Values from experiment

As measured, Am2P3O10 (C2/c, 100 K) is found to have a unit cell of 15.4 Å³ per atom.
Cs6AlSb3 (P21/m) was studied experimentally, and its unit cell equals 44.0 Å³ per atom.
BaFeO2F (P63/mmc, powder, 6H hexagonal perovskite, 300 K) was studied experimentally, and its unit cell equals a = 5.76 Å, c = 14.21 Å.
As measured, ZrCl2 (R3m, 3-layer polytype) is found to have a unit cell of a = 3.38 Å.
As measured, AgGaO2 (R-3m, 3-layer polytype, powder) is found to have a unit cell of a = 2.99 Å, c = 18.52 Å.
As measured, Zr2CoNi (P21/m) is found to have a unit cell of a = 3.27 Å, b = 4.05 Å.
As measured, MnH2Cl2O (Pnma, 298 K) is found to have a unit cell of a = 9.03 Å, b = 3.69 Å, c = 11.54 Å, 16.0 Å³ per atom.
As measured, PH3O4 (P21/c, 295 K) is found to have a unit cell of 9.1 Å³ per atom.
As measured, Zr2Ga (I4/mcm) is found to have a unit cell of a = 6.71 Å, c = 5.44 Å, 20.4 Å³ per atom.
SiH12RuN5OF7 (Pc, 100 K) was studied experimentally, and its unit cell equals 8.9 Å³ per atom.
NdO (Fm-3m, powder, rocksalt, 300 K) was studied experimentally, and its unit cell equals a = 5.01 Å.
Ga3Ru (P42/mnm) was studied experimentally, and its unit cell equals a = 6.47 Å, c = 6.71 Å, 17.6 Å³ per atom.
As measured, C6H11O3NS (C2, 98 K) is found to have a unit cell of 9.6 Å³ per atom.
Ba5Eu8Zn4O21 (I4/m) was studied experimentally, and its unit cell equals a = 13.96 Å, c = 5.78 Å, 14.8 Å³ per atom.
As measured, Nb0.28Mo0.72B2 (P6/mmm) is found to have a unit cell of a = 3.07 Å.
SbCNCl4O (P63/m) was studied experimentally, and its unit cell equals a = 11.67 Å, c = 9.95 Å, 24.4 Å³ per atom.
C4H3Cl2NS (P21/c, 293 K) was studied experimentally, and its unit cell equals a = 4.24 Å, b = 17.15 Å, c = 9.16 Å.
Al5CoCuFeMnNi (Pm-3m) was studied experimentally, and its unit cell equals a = 2.92 Å.
As measured, U (P42nm) is found to have a unit cell of a = 10.76 Å, c = 5.66 Å, 21.8 Å³ per atom.
CoH12C3N2Cl4 (P21/c) was studied experimentally, and its unit cell equals 12.4 Å³ per atom.
BaPt2Ga2 (P21/c) was studied experimentally, and its unit cell equals a = 8.5 Å, b = 6.47 Å, c = 8.2 Å.
As measured, AgLuS2 (Fm-3m) is found to have a unit cell of a = 5.48 Å.
ThCl4 (I41/amd) was studied experimentally, and its unit cell equals a = 8.49 Å, c = 7.48 Å, 27.0 Å³ per atom.
As measured, TiCoSn (F-43m) is found to have a unit cell of a = 6.01 Å, 18.1 Å³ per atom.
BaH2O2 (P21/c, 10 K) was studied experimentally, and its unit cell equals 12.6 Å³ per atom.
As measured, MnCoSi (Pnma, powder) is found to have a unit cell of c = 6.84 Å.
As measured, Nb3Cl5O2 (Pnnm) is found to have a unit cell of a = 8.06 Å, b = 14.5 Å, c = 6.7 Å, 19.6 Å³ per atom.
As measured, Rb2Cr5F17 (Cmcm) is found to have a unit cell of a = 7.42 Å, b = 25.67 Å, c = 14.62 Å, 14.5 Å³ per atom.
As measured, NaFeO2 (Pna21) is found to have a unit cell of a = 5.67 Å, b = 7.14 Å, c = 5.38 Å, 13.6 Å³ per atom.
In1.008Pd2.704Cu0.288 (I4/mmm) was studied experimentally, and its unit cell equals a = 4.13 Å, c = 7.29 Å.
As measured, CuBIr (Fdd2) is found to have a unit cell of a = 8.73 Å, b = 9.96 Å, c = 6.48 Å, 11.7 Å³ per atom.
As measured, Mn2SiSe4 (Pnma, powder, olivine, orthorhombic, 300 K) is found to have a unit cell of a = 13.3 Å, b = 7.78 Å, c = 6.24 Å.